Another example is Cu2ZnSn0.5Ge0.5S4, with a band gap of around 1.94 eV. The band gap of Ge₃Rh₅ is 0 eV, as it is metallic. Another example is Cs₂ZnGe₃Se₈, with a band gap of 2.31 eV. SrPdGe₃ is a metal, with no band gap. With a band gap of around 0.84 eV, Ca₆SiGeO₂ is a semiconductor. For K₄GeSe₄, Eg = 2.46 eV. Cd₁₂Ge₁₇B₈O₅₈ has a band gap of about 4.27 eV. Cs₂CdGe₃S₈ (Eg = 3.38 eV) is a wide-gap material. Lithium magnesium germanate is an insulator with a band gap of approximately 5.47 eV. K₄GeP₄S₁₂ exhibits a band gap of approximately 3.0 eV.